The conduction band of PbBiO2Cl lies around 2.55 eV above its valence band.

With a band gap of 2.74 eV, TlHgCl3 is a semiconductor.

With a band gap of 2.87 eV, CdSnSCl2 is a semiconductor.

ZnHg3S2Cl4 (Eg = 2.65 eV) is a semiconductor.